Laboratory data

compound, source, value [1e9 dyne/cm2]
KI (Fm-3m): Pressure at which KI transforms from the rock-salt (B1) to the CsCl (B2) structure on compression, experimental, 17.85